BaPd(SeO3)2
Energy gap: 2.15 eV

Ba5In4Te4S7
Energy gap: 2.13 eV